It takes 1.36 eV to lift an electron across the band gap of GeS0.46Se0.54.

Sr₂CdGe₂OS₆ (Eg = 3.13 eV) is a wide-gap material.